Calcium diiodide (CaI₂) has a 6.0 eV band gap. For CaRh₂, the band gap is zero. Ca₃Ir₄Ge₄ has a band gap of 0 eV. It is a metal. How wide is the band gap in tricalcium dinitride? It's 1.55 eV. How wide is the band gap in calcium pyroniobate? It's 4.3 eV. Ca₂NiOsO₆ and calcium plumbate have band gaps of 0.33 and 2.94 eV, respectively. With a band gap of about 2.15 eV, CaCe₂S₄ is a semiconductor. Ca₂ZnN₂ has a band gap of around 1.6 eV. CaCsFe₄As₄ has no band gap: it is a metal.